The valence and conduction bands of YNbO4 are separated by around 4.4 eV. Y2GdSbO7 is a semiconductor with a band gap of about 2.44 eV. E_g(Sr2YTaO6) = 4.7 eV. E_g(Y2S3) = 2.58 eV.